| Crystal | Band gap (eV) |
|---|---|
| YbNi₂Ge₂ | 0 |
| UNi₂Ge₂ | 0 |